Experimental results

[measured] Nd2(Zn2Ge)3 (P-62m, powder, for Nd, 1.5 K): ordered moment = 2.2 μB
[measured] CeSb (Fm-3m, for Ce): ordered moment = 2.06 μB